Measured properties

formula, source, value [T]
"BaFeO3 (Pm-3m): Critical magnetic field that turns the helical spin order ferromagnetic in cubic BaFeO3 with no Sr, the starting point of the Ba1-xSrxFeO3 series; it rises to 39 T in SrFeO3", measured, 0.3
"CrCl3 (P3212, film, 8 layers): In-plane field (approximate, low temperature) that turns an eight-layer CrCl3 sheet from antiferromagnetic to fully aligned; this spin-flip field rises with the number of layers", measured, 1.9